InAs0.4Sb0.6 (Eg = 0.1 eV) is a narrow-gap material.

As4U3 is a metal, with no band gap.

For RuAs2, the band gap is approximately 0.8 eV.

The valence and conduction bands of Ga0.5In0.5As are separated by about 0.72 eV.

The band gap of CaAs3 is 0.17 eV.

The band gap of CdSiAs2 is around 1.55 eV.